| Compound | E_g (eV) |
|---|---|
| K0.3MoO3 | 0.15 |
| Pb0.4Ca0.3Sr0.3MoO4 | 3.4 |